How wide is the band gap in Ga₄SnSe₇? It's 2.55 eV.

E_g(Sr₂GaNbO₆) = 3.8 eV.

For Ga0.999Eu0.001N, the band gap is 3.39 eV.

Consider Sr₂GaO₃CuS, which has a band gap of about 2.43 eV.

Cu0.65Ga0.615Ge0.375S2 possesses a band gap of 2.36 eV.

TlGaSe₂ has a wider band gap (1.93 eV) than In0.91Ga0.09As (0.47 eV).

Another example is ZnGa₂GeN₄, with a band gap of approximately 3.02 eV.

The valence and conduction bands of Gd₄GaSbS₉ are separated by about 2.41 eV.

For Li0.9Zn0.1Ge1.9Ga0.1N3, E_g = 3.72 eV.